Ti3Ir is a metal ($E_g$ = 0 eV).

For Zr2Ir, the forbidden gap is zero.

Mo7Ir3 is metallic, so its forbidden gap is 0 eV.

TaIrGe is a semiconductor with a forbidden gap of around 1.64 eV.